Table 2. Bandgap of some solids
Material	Eg (eV)
SiHO0.14	2.47
barium nickel tungstate (Ba2NiWO6)	3.2
V2Zn3O8	2.96
Ce4Se3O4	1.69